Ag3Sn is a metal ($E_g$ = 0 eV).

The band gap in Cu2BaSnSe4 amounts to approximately 1.72 eV.

Take the band gap of Ge0.946Sn0.054 to be 0.61 eV.

BaHgSnS4 is a semiconductor with a band gap of about 2.77 eV.

Stannous bromide is a wide-gap material with a band gap of approximately 3.4 eV.

Sn3Th has a band gap of 0 eV. It is a metal.

CuSnCrS4 is known to have a band gap of 0.9 eV.

ErPd2Sn has a band gap of 0 eV. It is a metal.

Cs2Sn0.5Ti0.5Br6 is a semiconductor whose band gap is 1.82 eV.

With a band gap of 4.42 eV, rubidium hexachlorostannate is a wide-gap material.